Values from experiment

composition & method & value [meV/A2] \\
\hline
GaAs (F-43m, surface, (110) face, zinc blende): clean relaxed (110) cleavage surface, from fracture & experiment & 54 \\